What is the band gap of Rh3Si5Y2? It has none, as it is a metal. Rh2Ga9 has a band gap of 0 eV. It is a metal. What is the band gap of BaRh2? It has none, as it is a metal. NpRh3 has no band gap: it is a metal. CuRhO2 is a semiconductor whose band gap is around 1.9 eV. RhZr2 has a band gap of 0 eV. It is a metal.